The valence and conduction bands of ZnDy₂S₄ are separated by 3.1 eV.

How wide is the band gap in Sr₂ZnGe₂OS₆? It's around 3.3 eV.

How wide is the band gap in ZnCu1.6Ag0.4SnSe4? It's approximately 0.95 eV.

The accepted value for the band gap of Ba₂ZnCu₂(SeO)₂ is about 2.22 eV.